dysprosium niobate
Band gap: 4.93 eV

Nb₂SnO₆
Band gap: 2.3 eV

tetrapotassium hexaniobate (K₄Nb₆O₁₇)
Band gap: 3.3 eV

NbRh
Band gap: 0 eV